Table 2. Band gap of some solids
Material	Eg (eV)
Eu4O4Se3	1.26
EuCdGeS4	2.5